Band gap
- Cu2BaSiSe4: 2.62 eV
- CsBa2Nb3O10: 3.25 eV
- BaO3Os: 0 eV
- BaCeCuS3: 1.8 eV